Cobalt disulfide (CoS2) has no band gap: it is a metal.

Take the band gap of OsSbS to be 1.2 eV.

SrGe2O3S2 is characterized by a band gap of 3.73 eV.

For RbBiS2, E_g = 1.36 eV.